The valence and conduction bands of zirconium triselenide (ZrSe3) are separated by approximately 1.1 eV.

Li5AlSe4 is known to have a band gap of around 3.65 eV.

Consider Ba3Sn0.87Bi2.13Se8, which has a band gap of about 0.79 eV.

It takes around 0.5 eV to lift an electron across the band gap of silver chromium diselenide (AgCrSe2).